| Compound | Band-gap energy (eV) |
|---|---|
| UIr | 0 |
| uranium monoantimonide (USb) | 0 |